LaRu4Sb12 has no band gap: it is a metal.

What is the band gap of Ru2YZn20? It has none, as it is a metal.

The accepted value for the band gap of RuS1.90 is 1.25 eV.

For URu2Si2, the band gap is zero.

The band gap of La3Ru8B6 is 0 eV, as it is metallic.

The accepted value for the band gap of RuSi is 0.26 eV.

Ru7B3 is a metal, with no band gap.

For RuBe2, the band gap is zero.

For LaRu2As2, the band gap is zero.

The band gap of SrRu2As2 is 0 eV, as it is metallic.